For Cs6Sn2Se4(PSe5)2, the band gap is approximately 2.09 eV. What is the band gap of Bi1.5Sb0.5Te1.7Se1.3? It is 0.24 eV. The conduction band of Cu2EuGeSe4 lies 1.74 eV above its valence band. Zn0.83Cd0.17Se is characterized by a band gap of 2.49 eV.